Experiment gives Cu10Hg2Sb4S13 (I-43m) a unit cell of a = 10.507 Å.